Values from experiment

[measured] Fe (Im-3m): unit cell = a = 2.863 Å, 11.73 Å³ per atom
[measured] C12H14Cl4N4O2Pt (P-1, 173 K): unit cell = 11.39 Å³ per atom
[measured] Zn4B6O13 (I-43m, 180 K): unit cell = a = 7.473 Å, 9.07 Å³ per atom
[measured] AlVFe2 (Fm-3m, powder): unit cell = a = 5.763 Å
[measured] LiIrF6 (R-3): unit cell = a = 5.061 Å, c = 13.626 Å, 12.60 Å³ per atom
[measured] C9H4S2 (P21/c, 296 K): unit cell = 11.50 Å³ per atom
[measured] NaSmGeO4 (Pna21): unit cell = a = 11.7 Å, b = 5.27 Å, c = 6.5 Å, 14.31 Å³ per atom
[measured] CdS (P63mc, nanostructure): unit cell = a = 4.121 Å, c = 6.732 Å
[measured] NiH8C4N2O6 (P21/c, 233 K): unit cell = 10.49 Å³ per atom
[measured] TiMoP2 (P63/mmc): unit cell = a = 3.228 Å, c = 6.413 Å
[measured] K3Ta2AsS11 (Cc, 100 K): unit cell = 24.22 Å³ per atom
[measured] Lu0.5Y0.5VO4 (I41/amd, 295 K): unit cell = a = 7.062 Å, c = 6.269 Å
[measured] SrTi0.25Fe0.375Ta0.375O3 (Pnma, cation-disordered orthorhombic perovskite (Pbnm), Pbnm setting): unit cell = a = 5.609 Å, b = 5.588 Å, c = 7.899 Å
[measured] ZnO (P63mc, powder, wurtzite, 4 K): unit cell = a = 3.247 Å
[measured] BaCuSi2O6 (I41/acd): unit cell = a = 9.975 Å, c = 22.289 Å, 13.86 Å³ per atom
[measured] CaSi2(BO4)2 (Pnma, powder, 298 K): unit cell = b = 7.734 Å
[measured] B3H12CN4O (P-1): unit cell = 8.59 Å³ per atom
[measured] LaZn5 (P6/mmm, 296 K): unit cell = a = 5.465 Å, c = 4.257 Å
[measured] C4H4O5 (Cm, 293 K): unit cell = 9.73 Å³ per atom
[measured] C10H14Cl2CoN2O2 (P-1, 293 K): unit cell = 10.18 Å³ per atom
[measured] Sb2N5F11 (C2/c): unit cell = 15.47 Å³ per atom
[measured] CeNiSb3 (Pbcm, beta, orthorhombic CePdSb3-type, 298 K): unit cell = a = 12.917 Å, b = 6.121 Å, c = 12.093 Å
[measured] RbPaF6 (Cmme): unit cell = a = 8.048 Å, b = 12.025 Å, c = 5.861 Å
[measured] Co2SiO4 (Imma): unit cell = a = 5.753 Å, b = 11.524 Å, c = 8.34 Å, 9.87 Å³ per atom